Some typical values of the band gap are 3.2 eV for BiOIO3 and 5.7 eV for SrIBr.